The bandgap is 5.58 eV in BaBrI, against 2.08 eV in arsenous iodide. Take the bandgap of Bi₄Br₃IO₄ to be about 2.02 eV. C₁₈H₄₂Bi₂I₉N₃ is a semiconductor whose bandgap is 2.02 eV.